The band gap is 1.39 eV for CdTl₂SnSe₄, 2.66 eV for Zn0.97Cd0.03Se, 0 eV for CePt₂In₇, 2.7 eV for CeTi₂O₆, 2.38 eV for Ce₄Si₃S₁₂ and 0.6 eV for CeSbSe₂O.